Some typical values of the band gap are 0 eV for SrPt₂Sb₂, 2.3 eV for SbI₃, 0.56 eV for ZnSb, 1.84 eV for SbSI, 0.6 eV for SiSbTe₃ and 1.1 eV for CuSbSe₂.